Sr0.95Ti0.995Cu0.005O3 (E_g = 3.3 eV) is a wide-gap material.

KHfCuSe3 is a semiconductor whose band gap is about 1.3 eV.

The band gap of Cu6Sn5 is 0 eV, as it is metallic.

What is the band gap of Cu0.59Ga0.575Ge0.42S2? It is 2.41 eV.

For CuGa0.95In0.05S2, the band gap is approximately 2.41 eV.

The accepted value for the band gap of SrScCuS3 is approximately 2.24 eV.